Laboratory data

InN (P63mc, film, 295 K): Relative slope of the electron effective mass with hydrostatic pressure, d ln m*/dP below 6 GPa, at 1.6e19 electrons per cm3 where m* is 0.096 m_e (positive: heavier on compression) | experimental | value 0.031 1/GPa
InN (P63mc): Relative increase of the electron effective mass with hydrostatic pressure, d ln m*/dp, deduced from the electron mobility measured under pressure, in n-type wurtzite InN with 2.4e18 electrons per cm3 (positive: mass rises on compression) | experimental | value 0.034 1/GPa
BS (R-3m, powder, rhombohedral, gamma-GaS type, 300 K): d ln(omega)/dP at P=0, E(3) | experimental | value 0.0064 1/GPa
AgGaSe2 (I-42d, along c): Linear compressibility of the c axis of AgGaSe2 for hydrostatic pressure (not biaxial strain), -(1/c) dc/dP at zero pressure, derived from inelastic neutron scattering data; positive means c shrinks as pressure rises | experimental | value 0.00732 1/GPa
NbN (P63/mmc, powder): Slope of the relative lattice constant a/a0 with hydrostatic pressure, d(a/a0)/dP, in hexagonal ε-NbN, from a least-squares fit on compression to about 20 GPa (negative means that a shrinks; a0 = 2.9599 Å) | experimental | value -0.00096 1/GPa
RbOs2O6 (Fd-3m): volume compressibility, -(dV/V0)/dP | experimental | value 0.00777 1/GPa
Fe2O3 (R-3c): Linear compressibility -(1/d0) dd/dP of the Fe-Fe distance along c between face-sharing octahedra (positive: shortens under pressure), linear fit from 0 to 25.3 GPa | experimental | value 0.001406 1/GPa